compound	thermal conductivity (measured) [W/(m K)]
Ce3Cu3Sb4 (I-43d, subtracted, 300 K)	1.6